How wide is the bandgap in Ca2CuO2Cl2? It's around 2.04 eV.

What is the bandgap of CaPt3P? It has none, as it is a metal.

How wide is the bandgap in Ca2SnS4? It's around 2.32 eV.

CaIn2S4 possesses a bandgap of about 1.98 eV.